Band gap
- Cs2PdBr6: 1.6 eV
- CsPbBr0.3Cl2.7: 2.86 eV
- Cs2CdGe3Se8: 2.49 eV
- Cs3Bi2I6Br3: 2.05 eV
- CsCdTmTe3: 2.01 eV
- CsCuCe2S6: 2.0 eV
- CsI3: 1.79 eV
- Cs2SnCl2.57Br3.43: 3.51 eV
- CsCa2Nb3O10: 3.65 eV
- CsZnDyTe3: 2.12 eV